Table 1. Band gap of some solids
Material	Eg (eV)
copper nitride	1.75
CuGaS1.5Se0.5	2.29
Cu3SbSe3	0.95
Sr2ScO3CuSe	2.95
Cu2BaGeSe4	1.88
Na0.75Cu0.25In5S8	1.85